lithium aluminum selenide
Band gap: 3.6 eV

alane (AlH₃)
Band gap: 3.72 eV

Y₂AlGe₃
Band gap: 0 eV

CuAl
Band gap: 0 eV